Values from experiment

formula, source, saturation moment per atom [μB]
"CrSBr (Pmmn, orthorhombic layered van der Waals)", measured, 0.92
Co (P63/mmc), measured, 1.7
"Na3Cr(PO4)2 (C2/c, powder, 1.6 K)", measured, 0.21
"Ce2Co12As7 (P63/m, powder, 1.8 K)", measured, 0.1
"SrRuO3 (Pnma, film, perovskite, coherently strained, 5 K)", measured, 0.36
"GdOs2Zn20 (Fd-3m, cubic CeCr2Al20 type, 1.85 K)", measured, 0.3
"CoFeMnAl (F-43m, 5 K)", measured, 0.79
"Ba2La2Co(TeO6)2 (R-3, powder, 1.3 K)", measured, 0.11